{"formula": "Eu2ZnP2 (Cmc21)", "source": "lab-measured", "unit cell": "b = 15.925 Å"}
{"formula": "C4H12I4N2 (P-1, 295 K)", "source": "lab-measured", "unit cell": "a = 6.515 Å, b = 7.495 Å, c = 8.13 Å"}
{"formula": "CoTe2 (Pnnm)", "source": "lab-measured", "unit cell": "a = 5.301 Å, b = 6.298 Å, c = 3.882 Å, 21.60 Å³ per atom"}
{"formula": "KAgF4 (I4/mcm, powder)", "source": "lab-measured", "unit cell": "a = 5.9 Å"}
{"formula": "Co1.3MnGa1.7 (F-43m)", "source": "lab-measured", "unit cell": "a = 5.831 Å"}
{"formula": "KDyP4O12 (C2/c)", "source": "lab-measured", "unit cell": "13.05 Å³ per atom"}
{"formula": "Al3Ta (I4/mmm)", "source": "lab-measured", "unit cell": "a = 3.842 Å, c = 8.553 Å"}
{"formula": "ErInAu2 (Fm-3m)", "source": "lab-measured", "unit cell": "a = 6.864 Å, 20.21 Å³ per atom"}
{"formula": "ScB12 (I4/mmm, powder)", "source": "lab-measured", "unit cell": "a = 5.232 Å, c = 7.361 Å"}
{"formula": "OsSi2 (Cmce)", "source": "lab-measured", "unit cell": "a = 10.15 Å, b = 8.117 Å, c = 8.223 Å"}
{"formula": "Mo4Nd2Al3C3 (C2/c, powder, monoclinic i-MAX, 300 K)", "source": "lab-measured", "unit cell": "a = 9.668 Å, b = 5.595 Å, c = 14.17 Å"}
{"formula": "NdP2H2CO6 (C2/m, 100 K)", "source": "lab-measured", "unit cell": "11.98 Å³ per atom"}